Experiment gives AlPO4 (P3121, in the basal plane, 298 K) a linear thermal expansion coefficient of 15.9 10⁻⁶/K.
Experiment gives Mg2.99Y0.01Sb1.5Bi0.5 (P-3m1, 96% dense, 303 to 724 K) a linear thermal expansion coefficient of 21.2 10⁻⁶/K.
Experiments find that Co0.6Ni0.4Zr2 (I4/mcm, in the basal plane, 303 to 573 K) has a linear thermal expansion coefficient of 14 10⁻⁶/K.
Experiments find that BeO (P63mc, powder, along c, 293 to 793 K) has a linear thermal expansion coefficient of 7.3 10⁻⁶/K.
Experiments find that MgSiO3 (Pbca, powder, along c, 293 to 1094 K) has a linear thermal expansion coefficient of 13 10⁻⁶/K.
Experiment gives ZnAl2O4 (Fd-3m, polycrystal, 343 to 1873 K) a linear thermal expansion coefficient of 10.7 10⁻⁶/K.
Experiment gives MnO (Fm-3m, powder, 298 K) a linear thermal expansion coefficient of 13.3 10⁻⁶/K.
Experiments find that Al2.01SiO4.43F1.57H0.43 (Pnma, along c, 298 to 1173 K) has a linear thermal expansion coefficient of 6.4 10⁻⁶/K.
Experiments find that CrB2 (P6/mmm, in the basal plane, 295 K) has a linear thermal expansion coefficient of 14 10⁻⁶/K.
Experiment gives FeH2SO5 (C2/c, along a, 293 K) a linear thermal expansion coefficient of 44.9 10⁻⁶/K.
Experiment gives Ti2AlN (P63/mmc, powder, in the basal plane, 298 to 1073 K) a linear thermal expansion coefficient of 10.6 10⁻⁶/K.
Experiment gives PtSn4 (Aea2, along c, 298 K) a linear thermal expansion coefficient of 24.14 10⁻⁶/K.
Experiment gives MgSiO3 (Pbca, powder, 293 to 1094 K) a linear thermal expansion coefficient of 10.7 10⁻⁶/K.
Experiments find that Be2PN3 (Cmc21, powder, 323 to 1173 K) has a linear thermal expansion coefficient of 6.57 10⁻⁶/K.
Experiment gives Fe2N0.636C0.204 (P-31m, 295 to 573 K) a linear thermal expansion coefficient of 14.5 10⁻⁶/K.
Experiment gives Na3PS4 (P-421c, powder, 303 to 473 K) a linear thermal expansion coefficient of 33.3 10⁻⁶/K.